Band-gap energy
- Li₂La₂Ti₃O₁₀: 3.64 eV
- LaNiPO: 0 eV
- lanthanum tungsten nitride: 1.2 eV
- lanthanum nickel dicarbide (LaNiC₂): 0 eV
- lanthanum diiodide: 0 eV
- lanthanum metal: 0 eV